Laboratory data

As measured, Ho2Si3Rh (P63/mmc) is found to have a unit cell of a = 8.07 Å, c = 7.77 Å.
C3H4O4N4 (C2/m, 294 K) was studied experimentally, and its unit cell equals 9.7 Å³ per atom.
Bi2O3 (P-421c) was studied experimentally, and its unit cell equals a = 7.73 Å, c = 5.66 Å, 16.9 Å³ per atom.
Ge3N4 (P63/m, powder) was studied experimentally, and its unit cell equals a = 8.03 Å.
H6CN2O2 (Ibam) was studied experimentally, and its unit cell equals a = 9.16 Å, b = 10.14 Å, c = 7.45 Å, 7.9 Å³ per atom.
As measured, Nd4Ni3O10 (P21/c) is found to have a unit cell of 11.8 Å³ per atom.
As measured, SrIrO3 (C2/c, ceramic, monoclinic 6H-type) is found to have a unit cell of a = 5.6 Å, b = 9.63 Å, c = 14.19 Å.
CrReO4 (C2/m, powder) was studied experimentally, and its unit cell equals a = 9.35 Å, b = 5.7 Å, c = 4.61 Å.
As measured, Ca3Cu2(BrO2)2 (I4/mmm, powder) is found to have a unit cell of a = 3.87 Å, c = 23.62 Å.
NiF2 (P42/mnm) was studied experimentally, and its unit cell equals a = 4.65 Å, c = 3.08 Å, 11.1 Å³ per atom.
As measured, CdSiO3 (P21/c, 293 K) is found to have a unit cell of 12.6 Å³ per atom.
CaIrO3 (Pnma, powder, 295 K) was studied experimentally, and its unit cell equals a = 5.59 Å, b = 7.68 Å, c = 5.35 Å.
As measured, C5H4 (P21/c, 80 K) is found to have a unit cell of 9.5 Å³ per atom.
C8H6Br4 (P-1, 100 K) was studied experimentally, and its unit cell equals a = 4.35 Å, b = 7.37 Å, c = 8.71 Å.
SmSeClO3 (Pnma) was studied experimentally, and its unit cell equals a = 7.3 Å, b = 7.08 Å, c = 8.96 Å.
Co2Ni0.8Al0.2O4 (Fd-3m, nanostructure) was studied experimentally, and its unit cell equals a = 8.08 Å.
AgTiF6 (P-1, powder) was studied experimentally, and its unit cell equals a = 5.16 Å, b = 5.16 Å, c = 5.67 Å.
LiCo7O8 (Fm-3m) was studied experimentally, and its unit cell equals a = 4.21 Å.
As measured, Li5GaSe4 (P21/m, monoclinic Li5GaS4-type, 298 K) is found to have a unit cell of a = 6.56 Å, b = 8.25 Å, c = 7.2 Å.
U2PdS4 (Fdd2) was studied experimentally, and its unit cell equals a = 10.72 Å, b = 13.15 Å, c = 8.38 Å, 21.1 Å³ per atom.
MgU2Cr2O23 (Cmcm, 296 K) was studied experimentally, and its unit cell equals a = 7.17 Å, b = 19.02 Å, c = 16.59 Å, 20.2 Å³ per atom.
NaY0.9896Er0.0104W2O8 (I-4, 295 K) was studied experimentally, and its unit cell equals a = 5.2 Å, c = 11.27 Å.
As measured, Ba2I2O (Ibam, powder) is found to have a unit cell of a = 7.49 Å, b = 13.91 Å, c = 6.75 Å.
SmFe3B4O12 (R32, 293 K) was studied experimentally, and its unit cell equals a = 9.57 Å, c = 7.59 Å, 10.0 Å³ per atom.
As measured, LiMnO2 (C2/m, powder) is found to have a unit cell of a = 5.44 Å, b = 2.81 Å, c = 5.39 Å.
As measured, NiI2 (P-3m1, film, 1 layer, 5 K) is found to have a unit cell of a = 4 Å.
CuH6C4S2N6 (P21/c, 150 K) was studied experimentally, and its unit cell equals 11.2 Å³ per atom.
As measured, HfS2 (P-3m1, CdI2-type layered hexagonal) is found to have a unit cell of c = 5.86 Å.
As measured, Re0.8Mo0.2 (P63/mmc) is found to have a unit cell of a = 2.77 Å, c = 4.49 Å.
P4Se5 (Pna21) was studied experimentally, and its unit cell equals a = 12.79 Å, b = 6.66 Å, c = 11.19 Å, 26.5 Å³ per atom.
As measured, LaSiIr (P213) is found to have a unit cell of a = 6.36 Å, 21.5 Å³ per atom.
As measured, BiSCl0.893I0.107 (Pnma) is found to have a unit cell of a = 7.93 Å, b = 4.01 Å, c = 9.91 Å.